For Ce₂S₃, Eg = 2.0 eV. What is the forbidden gap of CeIrIn₅? It has none, as it is a metal. K₂Ce(PO₄)₂ is a semiconductor whose forbidden gap is 2.46 eV. CeNiIn₄ is a metallic conductor, and has no forbidden gap.